Another example is Mn4Ta2O9, with a band gap of 3.5 eV.

BiTaO4 exhibits a band gap of 2.7 eV.

LiTa3(Bi2O7)2 is a wide-gap material. Its band gap is about 3.5 eV.

TaP is metallic, so its band gap is 0 eV.

TaB2 has no band gap: it is a metal.

Rb3Ta2AsS11 exhibits a band gap of 2.21 eV.